Bandgap
- BaHf0.057Zr0.943S3: 1.87 eV
- HfB: 0 eV
- PbHfO3: 3.4 eV
- HfB2: 0 eV
- Hf: 0 eV
- Cs2HfCl6: 5.6 eV
- Nd2Hf2O7: 5.0 eV
- Hg3Te2I2: 1.93 eV
- HgO: 2.2 eV
- HgIBr: 2.7 eV